Laboratory data

| compound | unit cell, experimental |
|---|---|
| Cd(InTe2)2 (I-42m) | a = 6.231 Å, c = 12.481 Å |
| C7H8AgN3O4 (P-1, 173 K) | 9.93 Å³ per atom |
| C8H7 (P21, 150 K) | 9.51 Å³ per atom |
| ErNiBi (F-43m, polycrystal) | a = 6.386 Å |
| Li1.3Nb0.3Mn0.4O2 (Fm-3m, powder, cation-disordered rocksalt) | a = 4.187 Å |
| LiV2O5 (Pnma) | a = 9.702 Å, b = 3.607 Å, c = 10.664 Å, 11.66 Å³ per atom |
| Sr2Sb (I4/mmm) | a = 5.002 Å, c = 17.405 Å, 36.29 Å³ per atom |
| Al0.886Fe0.950Si0.164 (Pm-3m) | a = 2.879 Å |